The band gap in Ca5(PO4)2(SiO4) amounts to 5.16 eV. It takes 1.12 eV to lift an electron across the band gap of Si. Si0.096Ge0.882Sn0.022 possesses a band gap of around 0.74 eV. How wide is the band gap in EuCu2SiS4? It's 2.36 eV. What is the band gap of Sr2Si5N8? It is 4.68 eV. How wide is the band gap in CaMgSi? It's 0.26 eV.